Gap
- vanadium trialuminide: 0 eV
- K₂V₃O₈: 0.5 eV
- V₂PO₅: 0.48 eV
- V₃Re: 0 eV